Reported measurements

Experiment gives PrBS3 (Pna21, 298 K) a unit cell of a = 7.56 Å, b = 6.007 Å, c = 8.894 Å, 20.19 Å³ per atom.
Experiments find that LaCoAsO (P4/nmm, powder) has a unit cell of a = 4.053 Å, c = 8.462 Å.
Experiments find that LiFeAs (P4/nmm) has a unit cell of c = 6.364 Å.
Experiments find that Ba4Co(ReO6)2 (R-3m, powder, 295 K) has a unit cell of a = 5.725 Å, c = 27.77 Å.